The band gap is 1.25 eV for RuS1.90 and 0 eV for Ni3Sn2S2.